Experimental results

InPS4 (I-4) | lab-measured | elastic constant C16 0.8 GPa